[experimental] NaBeSi3HO8 (Pnma): unit cell = a = 12.733 Å, b = 13.63 Å, c = 7.347 Å, 11.38 Å³ per atom
[experimental] C8H8OS2 (P-1, 123 K): unit cell = 10.56 Å³ per atom
[experimental] Fe2MnSi0.5Ga0.5 (Fm-3m, L2_1 full Heusler, 300 K): unit cell = a = 5.736 Å
[experimental] CaHCl (P4/nmm, powder): unit cell = a = 3.844 Å
[experimental] Co2.6Al0.4O4 (Fd-3m): unit cell = a = 8.087 Å
[experimental] C4H6O (P-1, 200 K): unit cell = 8.52 Å³ per atom
[experimental] Ag2ZrF2(SeO3)2 (Cmce, 295 K): unit cell = b = 31.451 Å
[experimental] C2H3 (P-1, 129 K): unit cell = 8.03 Å³ per atom
[experimental] FeAsS (P-1): unit cell = 14.54 Å³ per atom
[experimental] Sm2TeO2 (I4/mmm): unit cell = a = 3.998 Å, c = 12.655 Å, 20.23 Å³ per atom
[experimental] EuNbO3 (Imma, 90 K): unit cell = a = 5.67 Å, b = 8.016 Å, c = 5.686 Å, 12.92 Å³ per atom
[experimental] LaTiO3 (Pnma, powder, orthorhombic perovskite, GdFeO3-type, Pbnm setting, 8 K): unit cell = a = 5.644 Å, b = 5.588 Å, c = 7.901 Å
[experimental] CaBHO3 (P21/c): unit cell = a = 3.567 Å
[experimental] H7C5SN2ClO3 (P21/c, 293 K): unit cell = 11.12 Å³ per atom
[experimental] ZrMn6Ge6 (P6/mmm): unit cell = a = 5.142 Å, c = 8.104 Å, 14.27 Å³ per atom
[experimental] C7H11NO4 (P21, 100 K): unit cell = 8.09 Å³ per atom
[experimental] MgGeN2 (Pna21, powder, 293 K): unit cell = a = 5.502 Å, b = 6.625 Å, c = 5.184 Å
[experimental] C3H4O2 (P21/c, 101 K): unit cell = 9.33 Å³ per atom
[experimental] NbSi2 (P6222): unit cell = a = 4.805 Å, c = 6.603 Å
[experimental] Cu2ZnSiS4 (Pc, powder): unit cell = a = 6.134 Å
[experimental] Rh3Se8 (R-3): unit cell = a = 8.489 Å, c = 10.199 Å, 19.29 Å³ per atom
[experimental] FeCr2O4 (Fd-3m, powder): unit cell = a = 8.392 Å
[experimental] Ca3TaGa1.5Al1.5Si2O14 (P321): unit cell = a = 8.057 Å, c = 4.947 Å
[experimental] SrBNO (P21/c): unit cell = 12.76 Å³ per atom
[experimental] BH6N (Pmn21, 200 K): unit cell = a = 5.395 Å, b = 4.887 Å, c = 4.986 Å, 8.22 Å³ per atom
[experimental] Ba2CoO4 (P21/c, 293 K): unit cell = 16.64 Å³ per atom
[experimental] Ba3BiIr2O9 (C2/c): unit cell = 15.18 Å³ per atom
[experimental] CdSe (P63mc, powder, wurtzite, 300 K): unit cell = a = 4.301 Å, c = 7.015 Å
[experimental] NiH8C4N2O4 (C2/m, 293 K): unit cell = 8.53 Å³ per atom
[experimental] Ce3Co4Sn13 (Pm-3n): unit cell = a = 9.602 Å, 22.13 Å³ per atom
[experimental] H10C4NClF2 (P21/c, 293 K): unit cell = 9.31 Å³ per atom
[experimental] H5C5BrN2 (P21, 100 K): unit cell = 11.35 Å³ per atom